Cu3YSe3 possesses a band gap of 0.88 eV.

The accepted value for the band gap of TlFeSe2 is 0.68 eV.

ErMo6Se8 is a metallic conductor, and has no band gap.

CuSe2Cl exhibits a band gap of 1.45 eV.